Some typical values of the bandgap are 0 eV for LaCoAsO, 0 eV for La3Pd4Si4, 3.12 eV for Sr0.97La0.03TiO3 and 4.5 eV for LaN5Si3.